formula	value (experimental) [1]
Sr2CaCu2(BiO4)2 (I4/mmm, powder, 295 K): Pressure derivative of the bulk modulus, B0' = dB/dP at zero pressure (positive means the cell stiffens as it is compressed), from a third-order Birch-Murnaghan fit to room-temperature cell volumes up to 34 GPa, with B0 = 119.1 GPa	9.8
Fe2B (I4/mcm): First pressure derivative of the bulk modulus, K' = dK/dP (positive: stiffens under pressure), from a Birch-Murnaghan fit of volume against quasi-hydrostatic pressure from 0 to 50 GPa, fitted together with K = 164 GPa; uncertainty 0.5	4.4
Mg0.96Fe2.04O4 (Fd-3m, inverse spinel, 300 K): K' from third-order Birch-Murnaghan (KT0 = 176 GPa)	4.2
FeSb2 (Pnnm, powder, marcasite): B', Birch-Murnaghan fit	5
Fe4Nb2O9 (P-3c1, powder, trigonal, corundum-derived, 300 K): B', third-order Birch-Murnaghan	5.4
Mo (Im-3m, 300 K): Pressure derivative dK_T/dP of the isothermal bulk modulus of bcc Mo at room temperature and zero pressure (positive means stiffer under pressure), from a Vinet fit to compression data reaching up to 31 GPa with K_T = 260 GPa, uncertainty 0.05	4.21
NaNO3 (R-3c): Ratio of the linear compression along a to that along c (hexagonal axes) of calcite-type NaNO3 under hydrostatic pressure up to 27 kbar; both axes shorten, c the more	0.35
MgO (Fm-3m): Photoelastic difference p11 - p12: inverse optical (electronic) permittivity along [100] minus that along [001], per unit of strain along [100] minus strain along [001], tension positive. Negative means the permittivity is higher along the more stretched axis	-0.248
VC (Fm-3m): Pressure derivative of the bulk modulus, K' = dK/dP (positive: stiffens under compression), of carbon-deficient VC0.85, from a Birch-Murnaghan fit (K0 = 258 ± 11 GPa) to cell volumes under quasi-hydrostatic compression up to 53 GPa; uncertainty ±0.6	4.5
Pd (Fm-3m, 1273 K): Minus the base-10 logarithm of the activity coefficient of Nb at infinite dilution in solid Pd at 1273 K, relative to pure Nb metal (positive means dissolving Nb is more favourable than in an ideal solution; uncertainty 0.10)	9.41
PbF2 (Pnma, powder, cotunnite type, orthorhombic): pressure derivative of bulk modulus, third-order Birch-Murnaghan	7.9
Co (Fm-3m): Volume exponent q = dln(gamma)/dln(V) of the Grüneisen parameter of fcc Co (positive: gamma falls under compression from gamma0 = 2.00), from a Mie-Grüneisen-Debye fit to P-V-T data up to 57 GPa and 2400 K with the Debye temperature fixed at 385 K; uncertainty 0.5	1.3
FeSi (Pm-3m, polycrystal): Pressure derivative of the bulk modulus, K0' = dK/dP at zero pressure, of CsCl-type (B2) FeSi, from a third-order Birch-Murnaghan fit to the cell volume measured from 0 to 40 GPa at room temperature (V0 = 21.74 A^3 per formula, K0 = 184 GPa; points at 13-17 GPa left out); positive means it stiffens under pressure	4.2
CaIrO3 (Cmcm, polycrystal): Approximate solubility limit of Sr in post-perovskite Ca1-xSrxIrO3, as the fraction x of Ca replaced, for synthesis at 4 GPa and 1150 °C; beyond it a perovskite phase separates	0.29
NaCl (Fm-3m, polycrystal, 300 K): Cell volume of rock-salt NaCl at 7.07 GPa and 300 K relative to that at ambient pressure, V/V0 (below 1 is contraction); pressure derived from simultaneously measured sound speeds and density	0.8291
Al2O3 (R-3c): Ground-state g factor along the c axis of dilute Ti3+ on the Al site of sapphire (effective spin 1/2, so the moment along c is g/2 Bohr magnetons; the perpendicular g is near zero)	1.07
FeRh (Pm-3m, film): Tetragonal ratio c/a of antiferromagnetic FeRh at room temperature under biaxial compression in the (001) plane to a = 2.980 A (out-of-plane c = 3.004 A)	1.008
Rh0.5Pd0.5 (Fm-3m, fcc solid solution, 300 K): B0', third-order Birch-Murnaghan fit	5
Si (Fd-3m, 295 K): elastoresistivity coefficient m11 (relative change of the resistivity along [100] per unit of tensile strain along [100], with the other strains zero; positive means that it rises) of p-type silicon, at room temperature	9.5
CeO2 (Fm-3m, powder): Pressure derivative dK/dP of the isothermal bulk modulus of fluorite CeO2 at zero pressure (positive means stiffening under compression), from a Birch-Murnaghan fit up to 20 GPa with K0 = 220 GPa; uncertainty 0.4	4.4
Ar (Fm-3m, 296 K): Axial ratio c/a of hcp argon formed from fcc under compression at 296 K, averaged over a run to 62 GPa in which it does not vary with pressure	1.632
Au (Fm-3m): Volume size factor of dilute substitutional Cu in fcc Au, (1/V)(dV/dx) per unit atomic fraction x of Cu; negative means that Cu contracts the Au lattice (about 0.28% in volume per 1 at.% Cu)	-0.2781
SiC (F-43m): High-frequency (electronic) dielectric constant of SiC in the wurtzite (2H) structure, field perpendicular to c (the value itself, not a difference from zinc blende)	6.51
PbSe (Fm-3m, powder, 298 K): Pressure derivative dK/dP of the isothermal bulk modulus of rock-salt PbSe at 298 K, from a third-order Birch-Murnaghan fit over 0 to 5.2 GPa of hydrostatic pressure with K0 = 47.9 GPa (positive: stiffens under compression)	5.4